How wide is the band gap in calcium magnesium nitride? It's around 3.2 eV.

MgSrSnSe4 ($E_g$ = 1.8 eV) is a semiconductor.